CsGeI3 is known to have a band gap of 1.6 eV.

The band gap of Sr3GeOS4 is about 4.1 eV.

The band gap of Cu1.95Zn1.00Ge0.37Si0.64Se4 is 1.78 eV.

ScGe2 is a metal (E_g = 0 eV).